Some typical values of the gap are 1.8 eV for InTlSnS4, 2.22 eV for antimony sulfobromide (SbSBr), 2.2 eV for AgCdAsS3 and 0.25 eV for FePS.